The accepted value for the bandgap of plutonium monosulphide is 0.24 eV.

LaErS3 has a bandgap of 1.6 eV.

For dicerium trisulfide, $E_g$ = 2.0 eV.

What is the bandgap of MnTa3S6? It has none, as it is a metal.